GeRu (P213): Approximate solubility limit of Co in RuGe grown from the melt at ambient pressure, as the fraction x of Ru replaced in Ru1-xCoxGe (a melt with nominal x = 0.20 gave crystals with x = 0.046) | measured | value 0.05 fraction of Ru sites